WCl6 (R-3) by measurement -> unit cell a = 6.088 Å, c = 16.68 Å, 25.50 Å³ per atom
Mn3Pd5 (Cmmm) by measurement -> unit cell b = 8.072 Å
H30Ir2PtN10Cl10 (C2/m, 294 K) by measurement -> unit cell 11.07 Å³ per atom
CeAu4.8Cd1.2 (I4/mmm) by measurement -> unit cell a = 7.143 Å, c = 5.442 Å
ZrCoSb (F-43m, half-Heusler) by measurement -> unit cell a = 6.068 Å
La4Ni3O10 (P21/c, 200 K) by measurement -> unit cell a = 14.228 Å
ZnH7C2Se3NO8 (P-1, 293 K) by measurement -> unit cell 10.74 Å³ per atom
Cs3Fe2F9 (P63/mmc) by measurement -> unit cell a = 6.347 Å, c = 14.805 Å, 18.45 Å³ per atom
Al2P3H7C5NO12 (P21/c, 150 K) by measurement -> unit cell 11.78 Å³ per atom
C5H9CuNO5 (P-1) by measurement -> unit cell 9.99 Å³ per atom
Cu2SnS3 (Cc, powder) by measurement -> unit cell a = 6.66 Å, b = 11.54 Å, c = 6.66 Å
CaMn3V4O12 (Im-3, powder) by measurement -> unit cell a = 7.408 Å